Bandgap
- BiRh: 0 eV
- RhY₃: 0 eV
- Rh₃Th₇: 0 eV
- NpRh₃: 0 eV
- BiRhO₃: 1.3 eV
- B₄Rh₄Th: 0 eV
- RhI₃: 1.2 eV
- LaRhGe₃: 0 eV
- RhGe₄: 0 eV
- U₃Sb₄Rh₃: 0 eV